Band gap
- RhTe2: 0 eV
- CsZnDyTe3: 2.12 eV
- Cd0.2995Hg0.7005Te: 0.23 eV
- SiBiTe3: 0.25 eV
- Tl2SnTe5: 0.25 eV
- Rb2TeCl6: 2.38 eV